Experimental results

## MgCu2 (Fd-3m): Ag solubility limit in cubic MgCu2 on its Mg-rich side at 350 °C: Ag content, as a share of all atoms, of the MgCu2 phase in equilibrium with Mg2Cu and MgAg. The phase has 33.93 at.% Mg and 65.10 at.% Cu, so by composition Ag takes the place of Cu. Standard deviation within 1 at.%
Experimental results
value: 0.97 at.% Ag